Band gap
- Ga0.85In0.15Se: 1.89 eV
- CoGa3: 0 eV
- NbNi2Ga: 0 eV
- UPtGa5: 0 eV
- Li2Ga2GeS6: 3.51 eV
- GaCuO2 (Pna21): 1.47 eV
- Cu2Ga4Te7: 1.04 eV
- LiGaGe2Se6: 2.64 eV
- Ga0.2In0.8Sb: 0.23 eV
- CoGa2O4: 3.55 eV